formula & method & value [A per unit x] \\
\hline
InTe (I4/mcm, polycrystal): Slope da/dx of the tetragonal lattice constant a with the fraction x of Te replaced by Se in InTe1-xSex, from a linear fit over x = 0 to 0.5 with a = 8.4343 A at x = 0 (negative: a shrinks as Se is added) & experiment & -0.284 \\
GaN (P63mc, film): Slope dc/dx of the c lattice constant of Ga1-xMnxN with Mn cation fraction x (up to about 0.10), in films whose a is clamped to GaN, so including the elastic elongation (positive = c expands; uncertainty 0.009) & experiment & 0.115 \\